Bi2InTaO7 exhibits a bandgap of 2.81 eV.

Pentatantalum trisilicide (Ta5Si3) is a metal, with no bandgap.

VTa3S6 is a metal (E_g = 0 eV).

The accepted value for the bandgap of CsTaN2 is about 2.2 eV.